For PrAg2In, the band gap is zero.

The band gap is 0.36 eV in InAs, against 0.1 eV in InAs0.4Sb0.6.

The accepted value for the band gap of InAs0.81P0.19 is about 0.56 eV.

With a band gap of about 8.2 eV, InF3 is an insulator.

In2S3 possesses a band gap of 2.0 eV.

What is the band gap of InRh2U2? It has none, as it is a metal.

What is the band gap of CePdIn? It has none, as it is a metal.

The band gap of LaIn3 is 0 eV, as it is metallic.

How wide is the band gap in CuInS1.2Se0.8? It's around 1.16 eV.